| Crystal | Band-gap energy (eV) |
|---|---|
| SrCdSnSe4 | 1.54 |
| CsInSn2Se6 | 1.78 |
| BaSn3 | 0 |
| Sn3PO4F3 | 4.31 |
| Pd2SnTm | 0 |
| BaGa2SnSe6 | 1.95 |
| Ni3Sn2S2 | 0 |
| Sn3N4 | 1.55 |
| SnS | 1.08 |
| SnS1.6Se0.4 | 1.9 |